The bandgap is 0 eV for LaAg, 8.7 eV for lanthanum orthophosphate, 0.98 eV for La0.92Bi1.08S3 and 1.07 eV for LaOMnAs.